BiOI is a semiconductor with a band gap of 1.79 eV. Bi4Br3IO4 has a 2.02 eV band gap. With a band gap of approximately 1.32 eV, BiSeI is a semiconductor. The valence and conduction bands of Ge3Bi2Te6 are separated by about 0.24 eV. What is the band gap of Sr0.5Rb0.5BiO3? It has none, as it is a metal. How wide is the band gap in GdFe2BiO6? It's around 1.8 eV. LaBiFe2O6 exhibits a band gap of 2.17 eV. Take the band gap of Bi4Cl3IO4 to be around 2.24 eV. The band gap of PtBiTe is 0 eV, as it is metallic. What is the band gap of Bi2Mo3O12? It is approximately 2.88 eV.